Experimental results

C10H8MnN8O2 (P-1, 293 K) by measurement -> unit cell 11.47 Å³ per atom